Band gap
- Nb2B5: 0 eV
- Ba2Pt9B6: 0 eV
- BaBiBS4: 2.34 eV
- YRu2B2C: 0 eV
- CuBS2: 3.61 eV
- Ta7Fe3B8: 0 eV